Band gap
- NdS: 0 eV
- Nd2Se3: 1.6 eV
- NdTe2: 0.48 eV
- NdCuTeO: 2.26 eV